Reported measurements

HfCo2 (Fd-3m): Cobalt excess δ in single-phase C15 HfCo2+δ above which ferromagnetic order appears (that is, from about HfCo2.8; samples with less excess Co are not ferromagnetic) | measured | value 0.8 excess Co atoms per Hf